The gap is 6.0 eV for lanthanum scandium oxide and 0 eV for Sc6OsTe2.